Measured properties

composition & method & unit cell \\
\hline
H11NF8 (P21/c) & experiment & 9.36 Å³ per atom \\
LaMgTl (P-62m) & experiment & a = 7.813 Å, c = 4.778 Å, 28.07 Å³ per atom \\
YbNi2 (Fd-3m, cubic MgCu2 type Laves phase) & experiment & a = 7.092 Å \\
UB12 (Fm-3m) & experiment & a = 7.468 Å, 8.01 Å³ per atom \\
Rb2Li14Pr3O14 (Immm) & experiment & a = 7.41 Å, b = 8.069 Å, c = 13.168 Å, 11.93 Å³ per atom \\
Ca3PN (Pnma, powder) & experiment & a = 6.709 Å, b = 9.452 Å, c = 6.658 Å \\
TiH2 (Fm-3m, powder, 295 K) & experiment & a = 4.453 Å \\
H15W3C3S4N3 (P-1, 173 K) & experiment & 11.06 Å³ per atom \\
SeCuO3 (P21/c, powder, monoclinic, P21/n setting, 15 K) & experiment & a = 7.699 Å, b = 8.213 Å, c = 8.486 Å \\
Ti2AlN (P63/mmc, powder) & experiment & a = 2.989 Å, c = 13.614 Å \\